Cs2SnBr4.25Cl1.75 has a 3.33 eV band gap. YbZnSn has a band gap of 0 eV. It is a metal. The accepted value for the band gap of Tl₂SnS₃ is about 1.44 eV. Take the band gap of Li₂CoSn₃S₈ to be approximately 1.36 eV.